The accepted value for the band gap of LiFeP2O7 is about 2.58 eV.

The accepted value for the band gap of CaFeSeO (Pnma) is around 1.83 eV.

PrFe4P12 is a metallic conductor, and has no band gap.

Consider UFe4P12, which has a band gap of approximately 0.05 eV.